HoCrO3
Gap: 3.29 eV

CrI3
Gap: 1.2 eV